The valence and conduction bands of BeS are separated by 5.5 eV. With a band gap of about 8.5 eV, Be2SiO4 is an insulator. What is the band gap of Cd0.97Be0.03Te? It is approximately 1.61 eV. Cd0.9Be0.1Te exhibits a band gap of approximately 1.72 eV. Going from Cd0.99Be0.01Te to Ba3Lu4O9, the band gap rises from 1.53 eV to 5.64 eV.